How wide is the gap in Ba0.999Eu0.001ClI? It's 6.26 eV. Eu is a metallic conductor, and has no gap.